TmIn3 is a metallic conductor, and has no gap.

LaInPt has no gap: it is a metal.

U2Pd2In is a metal (Eg = 0 eV).

It takes around 0.58 eV to lift an electron across the gap of In0.7Ga0.3As.

The gap of Cu0.88Ag0.1InTe2 is 0.96 eV.

In4Te3 has a gap of approximately 0.48 eV.